It takes 1.65 eV to lift an electron across the band gap of Ba3FeS4Cl.

How wide is the band gap in Fe2Mo3O8? It's 1.0 eV.

Ga4Fe3 is a metallic conductor, and has no band gap.

PbFe12O19 exhibits a band gap of approximately 2.3 eV.